Barium magnesium tetrafluoride exhibits a gap of about 9.5 eV.

The gap of CuBaSiTe3 is 1.65 eV.

What is the gap of BaBiTe3? It is approximately 0.26 eV.

Li2BaSiSe4 ($E_g$ = 2.47 eV) is a semiconductor.